Values from experiment

composition	unit cell (experimental)
LuCdCu4 (F-43m)	a = 7.123 Å
CuCo2S4 (Fd-3m, powder, normal cubic spinel)	a = 9.475 Å
CrAs (Pnma, powder)	a = 5.652 Å, b = 3.465 Å, c = 6.209 Å
BaGe0.02Ti0.98O3 (P4mm, tetragonal perovskite, 300 K)	a = 3.995 Å, c = 4.036 Å